Experimental results

composition	value (experimental) [1/GPa]
YB6 (Pm-3m): Slope of the transport electron-phonon coupling constant with pressure up to 2.8 GPa, inferred from Bloch-Grüneisen fits to the measured resistivity (negative means the coupling weakens under compression)	-0.045